The bandgap in HfS1.6Se0.4 amounts to around 1.73 eV.

For Pb2Nb2Se4O15, E_g = 3.15 eV.

It takes 0.16 eV to lift an electron across the bandgap of Pb0.94Sn0.06Se0.94Te0.06.

CuAlGeSe4 is known to have a bandgap of around 2.25 eV.